Table 7. Forbidden gap of some solids
Material	Eg (eV)
MgO	7.8
Mn2CoGa	0
Mn3Pt	0
MnU6	0